Table 4. Band-gap energy of some solids
Material	Eg (eV)
MnP	0
MnCuSb	0
BiMnVO5	1.8
MnF2	9.0